BiPt has no band gap: it is a metal. The band gap of LaPt2 is 0 eV, as it is metallic.